Forbidden gap
- MnTe: 1.3 eV
- Se0.5Te0.5: 0.75 eV
- PbTe0.55Se0.35S0.1: 0.32 eV
- Te2I: 0.69 eV
- Bi0.3Sb1.7Te3: 0.2 eV
- ZrGeTe4: 0.5 eV
- GeBi4Te7: 0.21 eV
- Cs2Te: 3.3 eV
- Ba3Ge2O4Te3: 2.08 eV
- GaTe0.6Se0.4: 1.78 eV